For V2O5, the band gap is around 2.24 eV. Consider Li2MnO3, which has a band gap of about 2.17 eV. Y2GdSbO7 is a semiconductor. Its band gap is about 2.44 eV. La2TeO6 is a wide-gap material whose band gap is 4.3 eV. The accepted value for the band gap of NaBiMoWO8 is 3.24 eV. Eg(SmHfO2N) = 2.85 eV.